The accepted value for the band gap of La₃GaS₅O is 2.3 eV.

CdLa₂O₂Se₂ is characterized by a band gap of 3.3 eV.

La₅Cu₆O₄S₇ has a 2.0 eV band gap.

Going from lanthanum sesquiselenide to Sr0.97La0.03TiO3, the band gap rises from 2.3 eV to 3.12 eV.

LaRu₂ has a band gap of 0 eV. It is a metal.